It takes approximately 5.95 eV to lift an electron across the band gap of Cs2NaLa0.995Ce0.005Br6. NaSbSe₂ is a semiconductor. Its band gap is approximately 1.3 eV. How wide is the band gap in NaOsO₃? It's about 0.1 eV. Na0.75Cu0.25In5S8 (Eg = 1.85 eV) is a semiconductor.